| Compound | Forbidden gap (eV) |
|---|---|
| Zn0.1Cd0.9Te0.1S0.9 | 2.16 |
| CoTe2 | 0 |
| Te | 0.33 |
| ThTeO | 1.45 |
| AgPbBiTe3 | 0.28 |
| CdTeO3 | 3.9 |
| Sr2ZnTeO6 | 4.14 |
| PbTe0.65Se0.35 | 0.3 |
| PbTe0.6Se0.35S0.05 | 0.31 |
| CoTeO4 | 2.42 |